Measured properties

Experiments find that CoC6O8N8H12 (P-1, 123 K) has a unit cell of 10.49 Å³ per atom. Experiment gives TbInAu2 (Fm-3m) a unit cell of a = 6.913 Å, 20.65 Å³ per atom.